Band gap
- Bi₂S₃: 1.3 eV
- AgBiTe₂: 0.3 eV
- Bi₂Fe₄O₉: 2.1 eV
- TmV₂BiO₈: 2.61 eV
- Tl₃Bi₃(PS₄)₄: 1.88 eV
- BiO₂: 2.0 eV